For dicalcium stannide (Ca2Sn), Eg = 0.9 eV. Zirconium nickel stannide (ZrNiSn) is a narrow-gap material whose forbidden gap is around 0.46 eV. The conduction band of Mg2SnS4 lies 2.05 eV above its valence band. What is the forbidden gap of Pb2.2Sn0.8O4? It is 2.5 eV.